Forbidden gap
- As: 0.3 eV
- SrPd2As2: 0 eV
- CdSnAs2: 0.26 eV
- Nb3As: 0 eV